Cu₃O₄V is known to have a gap of around 1.17 eV. Copper indium telluride is characterized by a gap of around 0.95 eV. Another example is NaZrCuS₃, with a gap of 1.4 eV. For CuTaO₃, $E_g$ = 2.23 eV.